Li₃GaN₂ exhibits a bandgap of 4.15 eV.

UPd₂Ga is a metallic conductor, and has no bandgap.

The valence and conduction bands of Ga2.25As0.75Se2.25 are separated by approximately 1.7 eV.

With a bandgap of 0.48 eV, In0.93Ga0.07As is a narrow-gap material.

What is the bandgap of Ga? It has none, as it is a metal.

The accepted value for the bandgap of Li₅GaSe₄ is 3.2 eV.